GaCuO2 (Pna21) is a semiconductor with a bandgap of 1.47 eV.

Sr2Cu(ClO)2 is a semiconductor whose bandgap is around 2.0 eV.

Silver metagermanate is known to have a bandgap of 1.8 eV.

Ba2LaBiO6 is a semiconductor with a bandgap of 1.6 eV.